The band gap in UFe₄P₁₂ amounts to approximately 0.05 eV. What is the band gap of UAuCu₄? It has none, as it is a metal. The band gap of URu₄B₄ is 0 eV, as it is metallic. Uranium diantimonide is a metal (Eg = 0 eV). U₃Sb₄Co₃ has a band gap of 0 eV. It is a metal. UCu₂Ge₂ is a metal, with no band gap.